| Crystal | E_g (eV) |
|---|---|
| GdPdBi | 0.08 |
| BiPdSe | 0 |
| PdRhO₂ | 0 |
| AsPd₂ | 0 |
| SrPd₃O₄ | 0.22 |
| UPd₂Si₂ | 0 |